$E_g$(Cs2BiAgBr6) = 2.19 eV.

The valence and conduction bands of Cs2SnGeBr6 are separated by approximately 1.9 eV.

Copper(I) tetrabromoaluminate (CuAlBr4) possesses a band gap of about 4.39 eV.

The band gap is 2.7 eV in mercury(II) bromide iodide, against 2.29 eV in Rb2SnBr5.5I0.5.

How wide is the band gap in cesium bismuth bromide (Cs3Bi2Br9)? It's approximately 2.54 eV.